Values from experiment

Measurements on CdS (P63mc, film) yield a unit cell of a = 4.15 Å, c = 6.75 Å.

Measurements on Nb0.5Ta0.5Se2 (P63/mmc) yield a unit cell of a = 3.441 Å, c = 12.68 Å.

By experiment, one obtains for C9H10O4 (P-1, 100 K) a unit cell of 8.94 Å³ per atom.

By experiment, one obtains for CuH3C2N4 (P21/c, 293 K) a unit cell of 9.71 Å³ per atom.

Measurements on AsP2H14C5O2F3 (P-1, 120 K) yield a unit cell of 9.89 Å³ per atom.

Measurements on Nd4MnSe6O (P63mc) yield a unit cell of a = 9.555 Å, c = 6.952 Å, 22.90 Å³ per atom.

By experiment, one obtains for H4CN2O (P-421m) a unit cell of a = 5.661 Å, c = 4.712 Å, 9.44 Å³ per atom.

By experiment, one obtains for CeSn2Ir2 (P4/nmm) a unit cell of a = 4.499 Å, c = 10.044 Å, 20.33 Å³ per atom.